NaV₂O₅ is known to have a band gap of about 0.9 eV. Take the band gap of CrVO₄ to be 2.6 eV. For VNi₂Al, the band gap is zero. Pb₅(VO₄)₃Cl has a band gap of around 2.99 eV. VRe₃ is metallic, so its band gap is 0 eV. What is the band gap of VI₃? It is 0.7 eV.